Values from experiment

HfH2 (I4/mmm): Lowest H/Hf ratio x at which bulk H-deficient HfHx is still single-phase tetragonal; with more H vacancies (x from about 1.86 down to 1.78) it coexists with the cubic fcc hydride | lab-measured | value 1.86 H atoms per Hf atom